Reported measurements

Q: What unit cell has been measured for C6H7O2N3 (P212121, 100 K)?
A: a = 3.668 Å, b = 10.177 Å, c = 17.203 Å, 8.92 Å³ per atom.

Task: give the experimental result for AsH5CNO2 (C2/c, 293 K).
Answer: unit cell 9.94 Å³ per atom